The band gap is 1.7 eV for Tl₂GeSe₃, 2.43 eV for thulium sesquisulfide (Tm₂S₃), 2.01 eV for CsCdTmTe₃, 3.29 eV for thulium chromite (TmCrO₃), 0.26 eV for TmNiSb and 0 eV for UPS.